For Ba2TbBiO6, E_g = 0.92 eV.

Ba3ScInO5Cu2S2 possesses a band gap of 2.41 eV.

Barium monoxide is characterized by a band gap of 4.0 eV.

Ba1.25Sr0.75ZnWO6 has a 3.34 eV band gap.